Sr2Ni0.4Zn0.6TeO6's band gap is about 3.86 eV. SrPd3O4 is a narrow-gap material whose band gap is 0.22 eV.